CeVO4
Band gap: 1.8 eV

CeSn3
Band gap: 0 eV

Ce2S3
Band gap: 2.0 eV

ZnCe6Si2S14
Band gap: 1.8 eV

Ce4Se3O4
Band gap: 1.69 eV

CeCoIn5
Band gap: 0 eV

CeMg
Band gap: 0 eV

CeCu3Al2
Band gap: 0 eV

CeMo2Si2C
Band gap: 0 eV

CeN
Band gap: 0 eV